Sr2YNbO6 is a wide-gap material whose bandgap is 3.9 eV.

Ba2V2O7 is known to have a bandgap of 3.09 eV.

Co2O3 is known to have a bandgap of about 1.8 eV.

The conduction band of Bi2W2O9 lies around 3.0 eV above its valence band.